Band-gap energy
- Ta0.5Hf0.5N0.5O1.5: 2.27 eV
- LaCoPO: 0 eV
- CeScO3: 2.91 eV
- ZnS0.7O0.3: 3.1 eV
- CaMnO3: 1.55 eV
- Rb1.54Cu0.77Ti7.23O16: 2.35 eV